RbTaN2 is a semiconductor whose forbidden gap is approximately 2.5 eV.

V3AsN has no forbidden gap: it is a metal.